Ge30P16Te8 is a semiconductor whose band gap is around 0.62 eV. Consider MgGeO3, which has a band gap of 5.68 eV. With a band gap of 1.26 eV, Cu2GeS1.2Se1.8 is a semiconductor. Another example is Fe2GeS4, with a band gap of 1.36 eV. SrAlGe is a metal, with no band gap. GeS0.39Se0.61 has a 1.33 eV band gap.